Bandgap
- OsAsS: 1.3 eV
- B12As2: 3.47 eV
- As0.7P0.3: 0.28 eV
- vanadium monoarsenide: 0 eV
- IrAsSb: 0.4 eV
- GaP0.2As0.8: 1.65 eV
- In3GaAs4: 0.57 eV
- Ba2As1.25Sb0.75S5: 1.82 eV
- In3As2P: 0.7 eV
- SrCsFe4As4: 0 eV